CsPbBrCl₂ has a 2.88 eV gap.

Consider Cs₂ZnGe₃S₈, which has a gap of approximately 3.32 eV.